By experiment, one obtains for K2PtCl4 (P4/mmm, by solid-state NMR, on a powder, for Pt) an NMR shielding span of 10420 ppm.